Forbidden gap
- ruthenium monosilicide (RuSi): 0.26 eV
- LiSi2N3: 6.4 eV